| Compound | Eg (eV) |
|---|---|
| Eu2CuO4 | 1.7 |
| Cu2.95SbSe4 | 0.29 |
| Ba3In2O5Cu2S1.5Se0.5 | 1.65 |
| copper(I) selenide (Cu2Se) | 1.2 |